Cu1.96Zn0.99Ge0.28Si0.74Se4 and Eu₂ZnGe₂S₆O have gaps of 1.86 and 2.35 eV, respectively.